formula & method & value [Ga fraction x] \\
\hline
SrAlGe (P-6m2, powder): Fraction of Al replaced by Ga at which the lattice constant c passes through a minimum in the continuous SrAl1-xGaxGe solid solution (the cell changes only slightly, and non-linearly, from x = 0 to 1) & experiment & 0.5 \\